Reported measurements

As measured, Na2LiGaAs2 (Cmce) is found to have a unit cell of a = 12.051 Å, b = 14.034 Å, c = 5.908 Å, 20.82 Å³ per atom.

C14H20Cl4N2O4U (P-1, 100 K) was studied experimentally, and its unit cell equals a = 7.766 Å, b = 8.666 Å, c = 9.202 Å.

As measured, Al2SiO5 (Pnma) is found to have a unit cell of a = 7.58 Å, b = 5.74 Å, c = 7.43 Å, 10.10 Å³ per atom.

BCl3 (P63/m) was studied experimentally, and its unit cell equals a = 6.14 Å, c = 6.603 Å, 26.95 Å³ per atom.

As measured, SiH13C6BrN2 (P21/c, 133 K) is found to have a unit cell of 11.09 Å³ per atom.

NdOsO4 (Pna21) was studied experimentally, and its unit cell equals a = 14.859 Å, b = 7.55 Å, c = 5.487 Å, 12.82 Å³ per atom.

As measured, CoH (Fm-3m, powder, 95 K) is found to have a unit cell of a = 3.712 Å.

MgVAgO4 (Pnma) was studied experimentally, and its unit cell equals a = 9.429 Å, b = 6.747 Å, c = 5.336 Å.

As measured, Ca2GeO4 (Pnma, 295 K) is found to have a unit cell of a = 11.392 Å, b = 6.785 Å, c = 5.239 Å, 14.46 Å³ per atom.

As measured, C3H4N2SCl (P21/c, 298 K) is found to have a unit cell of 12.05 Å³ per atom.

Ba2InOsO6 (Fm-3m, powder, 295 K) was studied experimentally, and its unit cell equals a = 8.224 Å.

TiZn0.8Ga2.2 (Pm-3m) was studied experimentally, and its unit cell equals a = 3.92 Å.

SnO2 (P42/mnm, powder) was studied experimentally, and its unit cell equals a = 4.72 Å, c = 3.18 Å.

As measured, Cs3H(SeO4)2 (C2/m, powder, 295 K) is found to have a unit cell of a = 10.901 Å, b = 6.391 Å, c = 8.448 Å.

As measured, TiSe2 (P-3m1) is found to have a unit cell of a = 3.548 Å, c = 5.998 Å, 21.80 Å³ per atom.

Zr3Cd3AgF20 (P63/m) was studied experimentally, and its unit cell equals a = 10.52 Å, c = 8.286 Å, 14.71 Å³ per atom.

CdNb2O6 (Pbcn, powder) was studied experimentally, and its unit cell equals c = 5.142 Å.

K4Cu4Cl10O (C2/c) was studied experimentally, and its unit cell equals 24.91 Å³ per atom.

As measured, Zr2Ni7 (C2/m) is found to have a unit cell of a = 4.698 Å.

As measured, ZnGeAs2 (I-42d) is found to have a unit cell of a = 5.67 Å, c = 11.15 Å, 22.40 Å³ per atom.

ThHg3 (P63/mmc) was studied experimentally, and its unit cell equals a = 6.716 Å, c = 4.902 Å, 23.94 Å³ per atom.

As measured, CoV3O8 (Ibam, alpha, orthorhombic Ibam, 5 K) is found to have a unit cell of a = 14.328 Å, b = 9.921 Å, c = 8.416 Å.

As measured, YbPd2Al3 (P6/mmm, hexagonal YNi2Al3 type, 90 K) is found to have a unit cell of c = 4.222 Å.

Bi4Te3Se3I0.011 (R-3m) was studied experimentally, and its unit cell equals a = 4.259 Å, c = 29.748 Å.